The forbidden gap in RuGa2 amounts to 0.42 eV. For CeRuSi, the forbidden gap is zero. SRO is a metal, with no forbidden gap. B4Ru4Sc has a forbidden gap of 0 eV. It is a metal. For LuRuB2, the forbidden gap is zero. HfRuP is a metal, with no forbidden gap. For YRu4P12, the forbidden gap is zero. What is the forbidden gap of LaRu4P12? It has none, as it is a metal. B2Ru3Th has no forbidden gap: it is a metal. Ruthenium metal (Ru) is a metallic conductor, and has no forbidden gap.